What is the band gap of RhV3? It has none, as it is a metal.

What is the band gap of Nb3Rh? It has none, as it is a metal.